Some typical values of the bandgap are 0.9 eV for Cu₂HgSnS₄, 2.8 eV for La₂S₃, 0.92 eV for Cu₄SnS₄, 1.2 eV for OsSbS, 2.34 eV for KYbSiS₄ and 1.5 eV for NaSn0.5Fe0.5S2.